Table 5. Band-gap energy of some solids
Material	Eg (eV)
zinc antimonate	3.38
Ga0.917In0.083As0.079Sb0.921	0.62
trimagnesium diantimonide	0.82
TmNiSb	0.26
platinum diantimonide	0.1
Ba3Sc0.5In1.5O5Cu2S2	2.09
praseodymium scandate	4.74
scandium	0
lanthanum scandium oxide	6.0
yttrium scandium aluminum garnet (Y3Sc2Al3O12)	6.0